Consider KSb, which has a forbidden gap of around 0.9 eV.

K0.3MoO3 is a narrow-gap material. Its forbidden gap is approximately 0.15 eV.

The conduction band of KPAuSe3 lies 1.93 eV above its valence band.

KMo6S8 is a metal, with no forbidden gap.

K2Hg6S7 is known to have a forbidden gap of around 1.51 eV.

K2EuSiSe5 is known to have a forbidden gap of around 2.0 eV.